CaPtAs has no gap: it is a metal. The gap in ScCuCa0.05O2 amounts to 3.93 eV. Eg(Ca3Ti2O7) = 3.94 eV. For Ca2V2O7, Eg = 2.67 eV. What is the gap of Ca(ZnSb)2? It is 0.26 eV. Ca3Al2Ge3O12 is an insulator with a gap of 6.0 eV. The conduction band of Ca2Sb2O2S3 lies 2.36 eV above its valence band. CaSnN2 is characterized by a gap of approximately 2.3 eV. Take the gap of Ca2Sn to be approximately 0.9 eV. Another example is Ca2Os2O7, with a gap of 0.24 eV.